The energy gap is 2.6 eV for Pr2TeO2, 1.2 eV for CuTe2Br, 0.76 eV for SnSe0.9Te0.1 and 2.0 eV for EuTe.